Table 7. Band-gap energy of some solids
Material	Eg (eV)
CsIO₂F₂	4.5
LaSF	2.8